The bandgap is 2.49 eV for BaAu₂S₂, 0 eV for AuSb₂, 2.6 eV for NaAu(IO₃)₄, 2.79 eV for K₂Au₄CdS₄, 0 eV for AuIn and 1.63 eV for Tl₂Au₄S₃.